The bandgap is 1.18 eV for FeSi4P4 and 2.09 eV for Ag7PbP3S12.